formula, source, ordered moment [μB]
"FeBr2 (P-3m1, CdI2-type, for Fe)", experimental, 4.4
"LaOMnAs (P4/nmm, powder, tetragonal, for Mn, 2 K)", experimental, 3.34
"Fe2.05Ti0.95O4 (I41/amd, for Fe, 4.2 K)", experimental, 4.2
"HoMnO3 (P63cm, powder, for Mn, 2 K)", experimental, 3.1